Forbidden gap
- Sc₆FeTe₂: 0 eV
- Sc: 0 eV
- Cs₂NaScI₆: 3.1 eV
- ScTlS₂: 1.51 eV
- ScSi: 0 eV
- CeScO₃: 2.91 eV
- ScBr₃: 3.5 eV
- ScPd₂Sn: 0 eV
- ScPt₂: 0 eV
- Sc₃CoC₄: 0 eV